## Al2CdO4 (Fd-3m, powder): Degree of cation inversion of the spinel Cd0.5Cu0.5Al2O4 (half of the Cd of CdAl2O4 replaced by Cu), prepared at 1223 K; Cd stays wholly on tetrahedral sites while Cu is partly displaced to octahedral sites, and inversion is higher than the 35% of CuAl2O4
Measured results
value: 43 % inversion